The band gap is 0.05 eV for LaPdBi, 0 eV for Pd2YSn, 0 eV for Pd2Sn, 0 eV for palladium diantimonide (PdSb2), 0 eV for PdGa5 and 0 eV for Pd3P.